Values from experiment

compound, source, Poisson's ratio
"FePt (P4/mmm, 293 K)", lab-measured, 0.31
Ti2V8C9N (Fm-3m), lab-measured, 0.21
Sn (I41/amd), lab-measured, 0.36
Na (Im-3m), lab-measured, 0.361
"V (Im-3m, polycrystal)", lab-measured, 0.364
"Ti6AlSiC4 (P63/mmc, 300 K)", lab-measured, 0.176
TiAl3 (I4/mmm), lab-measured, 0.196
FeCoNi (Fm-3m), lab-measured, 0.34
PbSe (Fm-3m), lab-measured, 0.291
"ReB2 (P63/mmc, polycrystal, 300 K)", lab-measured, 0.163
Al2O3 (R-3c), lab-measured, 0.235
Zr (P63/mmc), lab-measured, 0.332